Cu3Au is a metal (E_g = 0 eV). Another example is BaCu2Ge0.3Sn0.7Se4, with a gap of about 1.57 eV.